The band gap is 1.0 eV for Fe2Mo3O8, 4.31 eV for Sr2ZnGe2O7, 1.68 eV for yttrium nickel manganite (Y2NiMnO6) and 3.52 eV for Ba2ZnTeO6.